## Dy0.5Y0.5MnO3 (P63cm, 2 K)
Experimental results
saturation moment per atom: 0.1 μB

## Ba2La2CoW2O12 (R-3, powder, 1.8 K)
Experimental results
saturation moment per atom: 0.12 μB

## EuScCuSe3 (Cmcm, orthorhombic KZrCuS3 type, 2 K)
Experimental results
saturation moment per atom: 1.1 μB

## Ba2FeMoO6 (Fm-3m, polycrystal, 8 K)
Experimental results
saturation moment per atom: 0.37 μB

## LaCrGe3 (P63/mmc, hexagonal)
Experimental results
saturation moment per atom: 0.25 μB

## EuTiO3 (I4/mcm, powder, 1.3 K)
Experimental results
saturation moment per atom: 1.4 μB

## Co2FeGa (Fm-3m)
Experimental results
saturation moment per atom: 1.3 μB

## Co2MnGa (Fm-3m, 5 K)
Experimental results
saturation moment per atom: 1 μB

## Sb1.94Mn0.06Te (P-3m1, 2 K)
Experimental results
saturation moment per atom: 0.029 μB

## CeAl (Cmcm, 2 K)
Experimental results
saturation moment per atom: 0.8 μB

## TbNiAl2 (Cmcm, polycrystal, 2 K)
Experimental results
saturation moment per atom: 1.8 μB

## Fe0.3Ni0.7 (Fm-3m)
Experimental results
saturation moment per atom: 1.3 μB

## NaCrSe2 (R-3m, 2 K)
Experimental results
saturation moment per atom: 0.75 μB

## U2Fe3Ge (P63/mmc, 2 K)
Experimental results
saturation moment per atom: 0.17 μB

## Fe0.75Pt0.25 (Fm-3m)
Experimental results
saturation moment per atom: 2.2 μB

## Fe2.75V0.25Ge (Fm-3m, cubic L21 Heusler, 5 K)
Experimental results
saturation moment per atom: 0.98 μB